Measured properties

formula, source, unit cell
"C9H8 (C2/c, 296 K)", experimental, 9.17 Å³ per atom
"VNbF6 (R-3, powder)", experimental, "a = 5.52 Å, c = 13.987 Å"
"Li2.74Fe0.26N (P6/mmm, hexagonal alpha-Li3N type, 300 K)", experimental, "a = 3.69 Å, c = 3.816 Å"
V15Ni (Im-3m), experimental, a = 3.012 Å